Pb0.67La0.22TiO3 (E_g = 3.26 eV) is a wide-gap material. Rh3La7 is a metal (E_g = 0 eV). La2O2SO4 has a 5.3 eV band gap. La3Ni4Si4 is a metallic conductor, and has no band gap.